Laboratory data

Measurements on NaPrTe2 (R-3m, powder, alpha-NaFeO2 type, rhombohedral, 300 K) yield a unit cell of a = 4.536 Å, c = 22.426 Å.

Measurements on SrLi2In2Ge2 (R-3m, 200 K) yield a unit cell of a = 4.471 Å, c = 26.035 Å.

By experiment, one obtains for BiTaO4 (P-1, powder) a unit cell of a = 5.588 Å.

By experiment, one obtains for Si (Ia-3) a unit cell of a = 6.636 Å, 18.26 Å³ per atom.

Measurements on ZnS (P63mc, powder, 298 K) yield a unit cell of c = 6.256 Å.

Measurements on NaNbGeO5 (P21/c) yield a unit cell of 12.87 Å³ per atom.

Measurements on Cr2NiS4 (C2/m, powder, 1.8 K) yield a unit cell of b = 3.405 Å.

Measurements on Li2Si2O5 (Pbcn) yield a unit cell of a = 5.683 Å, b = 4.784 Å, c = 14.648 Å, 11.06 Å³ per atom.

Measurements on Mn3Ga0.45Sn0.55C (Pm-3m, cubic antiperovskite, 300 K) yield a unit cell of a = 3.936 Å.

Measurements on Na4CuMo3O12 (P-1) yield a unit cell of 14.29 Å³ per atom.

By experiment, one obtains for Tm5Rh2In4 (Pbam, polycrystal, 295 K) a unit cell of a = 7.899 Å, b = 17.946 Å.

Measurements on Mg2Si0.3Sn0.6925Bi0.0075 (Fm-3m, doped, cubic antifluorite) yield a unit cell of a = 6.62 Å.

By experiment, one obtains for CeIrSb (Pnma, powder, orthorhombic epsilon-TiNiSi type) a unit cell of a = 7.351 Å, b = 4.574 Å, c = 7.935 Å.

Measurements on Os (P63/mmc) yield a unit cell of a = 2.734 Å, c = 4.32 Å, 13.98 Å³ per atom.

Measurements on K2CrO4 (Pnma) yield a unit cell of a = 7.663 Å, b = 5.922 Å, c = 10.388 Å, 16.84 Å³ per atom.

By experiment, one obtains for Ti3Hg (Pm-3m) a unit cell of a = 4.165 Å, 18.07 Å³ per atom.